Laboratory data

[lab-measured] Gd2Sn2O7 (Fd-3m, powder, pyrochlore): magnetic order = antiferromagnetic
[lab-measured] Ce3Pt23Si11 (Fm-3m, cubic Ce3Pt23Si11 type): magnetic order = ferromagnetic
[lab-measured] HoTiSi (P4/nmm, of the Ho moments, at low temperature, for Ho): magnetic order = antiferromagnetic
[lab-measured] BaCr2As2 (I4/mmm, powder, ThCr2Si2 type tetragonal, 2 K): magnetic order = antiferromagnetic
[lab-measured] BaFe2P2 (I4/mmm): magnetic order = none
[lab-measured] CeAl3Pd2 (P6/mmm, by neutron diffraction, on an annealed polycrystal, at low temperature): magnetic order = antiferromagnetic
[lab-measured] KFe2Se3 (Cmcm, in a stripe pattern, at 5 K, by neutron diffraction, on a polycrystal): magnetic order = antiferromagnetic
[lab-measured] MnCoSi (Pnma, in an incommensurate cycloid along the 6.85 Å axis, at 160 K, by neutron diffraction, on a powder): magnetic order = antiferromagnetic
[lab-measured] CeGa3Pd (Cmcm, by magnetic susceptibility, at low temperature): magnetic order = antiferromagnetic
[lab-measured] TmNi2B2C (I4/mmm, of the Tm moments, a spin-density wave with k = (0.093, 0.093, 0), by neutron diffraction, on a polycrystal, at low temperature, for Tm): magnetic order = antiferromagnetic
[lab-measured] CeRhIn4.8Sn0.2 (P4/mmm, tetragonal HoCoGa5-type): magnetic order = antiferromagnetic
[lab-measured] NaNiF3 (Cmcm, at low temperature): magnetic order = antiferromagnetic
[lab-measured] ErPd2Sn (Fm-3m, in an fcc type-II pattern with an additional modulation, by neutron scattering, at low temperature): magnetic order = antiferromagnetic
[lab-measured] GdFe2 (Fd-3m, from magnetisation against temperature): magnetic order = ferrimagnetic
[lab-measured] CeMnSi (P4/nmm, of the Mn moments, at 2 K, by neutron diffraction, for Mn): magnetic order = antiferromagnetic
[lab-measured] Er2InNi2 (Cmmm, of the Er moments, by neutron diffraction, for Er): magnetic order = antiferromagnetic
[lab-measured] TbCuSi (P63/mmc): magnetic order = antiferromagnetic
[lab-measured] TmPt2Al3 (Cmmm, orthorhombic YPt2Al3-type): magnetic order = ferromagnetic
[lab-measured] SrMn2Sb2 (P-3m1, from magnetic susceptibility and heat capacity, on a single crystal, at low temperature): magnetic order = antiferromagnetic
[lab-measured] FeWO4 (P2/c, doubling the 4.73 Å axis, at 30 K, by neutron diffraction, on a powder): magnetic order = antiferromagnetic
[lab-measured] Tb3Cu4Si4 (Immm, by neutron diffraction, on a powder): magnetic order = antiferromagnetic
[lab-measured] EuAgMg (Pnma, orthorhombic TiNiSi type): magnetic order = ferromagnetic
[lab-measured] GdNi3 (R-3m, at low temperature): magnetic order = ferrimagnetic
[lab-measured] Al20UV2 (Fd-3m, by magnetic susceptibility, on a single crystal): magnetic order = none
[lab-measured] NdGa (Cmcm, by magnetisation, at low temperature): magnetic order = ferromagnetic
[lab-measured] MnSi (P213, twisted into a 180 Å helix along [111], at low temperature): magnetic order = ferromagnetic
[lab-measured] LuMnSi (Pnma, in a spiral pattern, at 2 K, by neutron diffraction): magnetic order = antiferromagnetic
[lab-measured] YbPd2Si2 (I4/mmm, by heat capacity and magnetic measurements, on a single crystal): magnetic order = none
[lab-measured] Al2Ho (Fd-3m, at 4 K, by SQUID magnetometry, on a single crystal): magnetic order = ferromagnetic
[lab-measured] CePt2In7 (I4/mmm, body-centered tetragonal, 1.8 K): magnetic order = antiferromagnetic
[lab-measured] UTeAs (I4/mmm, by neutron diffraction, at low temperature): magnetic order = ferromagnetic
[lab-measured] Tb4PtGa12 (Im-3m, at low temperature): magnetic order = antiferromagnetic